Os2Si3 is a semiconductor with a band gap of around 2.3 eV. The valence and conduction bands of LiSi2N3 are separated by 6.4 eV. W3Si is a metal, with no band gap. What is the band gap of CeSi2? It has none, as it is a metal. Li2In2SiS6's band gap is around 3.61 eV. SiSe2 is known to have a band gap of 2.4 eV.